Take the bandgap of Cs4GeP4Se12 to be 2.0 eV.

The bandgap in SnSe0.9Te0.1 amounts to approximately 0.76 eV.